Measured properties

| formula | value [% of the Co moment], experimental |
|---|---|
| CoS2 (Pa-3, 1.8 K): Approximate size of the moment residing on the sulfur atoms in the ferromagnetic state at 1.8 K, as a percentage of the moment on Co | 2 |